UFe₂Ge₂ is a metal (E_g = 0 eV).

GeS0.63Se0.37 is a semiconductor. Its energy gap is 1.42 eV.

Tl₂Ge₂S₅ has an energy gap of around 2.6 eV.

Li₂EuGeS₄ is a semiconductor whose energy gap is 2.54 eV.

RuGe is a narrow-gap material. Its energy gap is 0.15 eV.

Uranium rhodium germanide is a metallic conductor, and has no energy gap.

Another example is HfGeTe₄, with an energy gap of around 0.6 eV.

What is the energy gap of UPt₂Ge₂? It has none, as it is a metal.

Cu₂BaGeS₄ has a 2.49 eV energy gap.

GeBi₄Te₇ has an energy gap of 0.21 eV.